Table 9. Energy gap of some solids
Material	$E_g$ (eV)
NbRuSi	0
palladium monosilicide (PdSi)	0
Co(SiP)₃	1.46
Ru₂Si₃ (orthorhombic)	1.08
Fe₂SiSe₄	0.66
Ba0.35Sr0.65Si2	1.15
chromium silicon telluride	0.4
Cu₂PbSiS₄	1.69
Er₂Al₃Si₂	0
SrAlSiH	0.63